Laboratory data

Ce3Si2Ni6 (Im-3m) | experimental | unit cell a = 8.858 Å, 15.80 Å³ per atom
Tb6In23Pt12 (C2/m) | experimental | unit cell 20.78 Å³ per atom
Ti0.988Zr0.012O2 (I41/amd, nanostructure) | experimental | unit cell a = 3.783 Å, c = 9.481 Å
Al3Te3I (Pnma) | experimental | unit cell a = 11.254 Å, b = 4.1 Å, c = 19.826 Å, 32.67 Å³ per atom
NiH12Br2O14 (P-3) | experimental | unit cell a = 7.874 Å, c = 5.423 Å, 10.04 Å³ per atom
Sr2Cu(PO4)2 (C2/m) | experimental | unit cell a = 11.51 Å, b = 5.07 Å, c = 6.57 Å
MnP (Pnma) | experimental | unit cell a = 5.26 Å, b = 3.173 Å, c = 5.916 Å, 12.34 Å³ per atom
ScTeO3F (Pnna) | experimental | unit cell b = 22.062 Å